CsTaWO6 has a band gap of 3.5 eV. The band gap of BaTi(PO4)2 (3.8 eV) is narrower than that of Ga2O3 (β) (4.85 eV). For zinc(II) oxide, the band gap is approximately 3.35 eV. For lanthanum rhodium oxide (LaRhO3), the band gap is around 1.6 eV. With a band gap of 3.12 eV, NbAgSe2O7 is a wide-gap material.